Laboratory data

## Ca2SnO4 (Pbam, powder, 295 K): Linear compressibility of the b axis (b = 9.6990 Å, Pbam, the softest axis) at room temperature, -(1/b) db/dP; positive means the axis shortens under hydrostatic pressure. Data reach about 20 GPa; the fitted range isn't stated, so it needn't be the zero-pressure limit
Measured results
value: 2.75 1e-3 1/GPa

## Ba(FeAs)2 (I4/mmm, powder): Linear compressibility of the c axis of tetragonal BaFe2As2, -(1/c)(dc/dP), from a linear fit up to 6 GPa at low temperature (150 K and 75 K); positive means that c shrinks under pressure
Measured results
value: 6.22 1e-3 1/GPa

## Ga2O3 (C2/m, nanostructure, 295 K): Linear compressibility of the a axis of 14 nm β-Ga2O3 nanocrystals under hydrostatic pressure at room temperature: fractional shortening per GPa (positive means the axis shrinks)
Measured results
value: 1.78 1e-3 1/GPa